Pd2HfAl
Band gap: 0 eV

Al0.28In1.72Se3
Band gap: 2.0 eV